Another example is Ag0.65Bi0.45I2, with a band gap of around 1.5 eV.

The accepted value for the band gap of Ag2CO3 is approximately 2.5 eV.

E_g(AgIO4) = 1.69 eV.

The valence and conduction bands of Ag2BaSiSe4 are separated by approximately 1.83 eV.

Ag2Te is known to have a band gap of around 0.06 eV.

KAgPSe3 is characterized by a band gap of around 2.39 eV.